Ag0.5Ga0.5Ge0.5Se2
Band gap: 1.86 eV

Cu2CdGeS3.2Se0.8
Band gap: 1.88 eV